Ce₆Si₄S₁₇
Bandgap: 2.56 eV

Ga₂S₃
Bandgap: 2.84 eV

Sr₂CoGe₂S₆O
Bandgap: 2.77 eV

In₄S₅
Bandgap: 0.9 eV